Q: What band gap has been measured for ZnO (P63mc, film, wurtzite, optical transmittance, 300 K)?
A: 3.36 eV.

Task: give the experimental result for La2MoO6 (I-42m, powder, absorption edge from reflection spectrum).
Answer: band gap 3.65 eV

Task: give the experimental result for Al3GaN4 (P63mc, photoluminescence, 295 K).
Answer: band gap 5.2 eV

Q: What band gap has been measured for K2PtI6 (P4/mnc, powder)?
A: 1.36 eV.

Task: give the experimental result for Sb2S3 (Pnma, film, UV-Vis absorption).
Answer: band gap 1.89 eV

Q: What band gap has been measured for AgNb0.35Ta0.65O3 (Pbcm, UV-vis absorption)?
A: 3.0 eV.

Task: give the experimental result for Sb0.4Bi0.6SeI (Pnma, diffuse reflectance).
Answer: band gap 1.34 eV

Q: What band gap has been measured for SnSe2 (P-3m1, indirect absorption edge at 5-300 K, 0 K)?
A: 1.31 eV.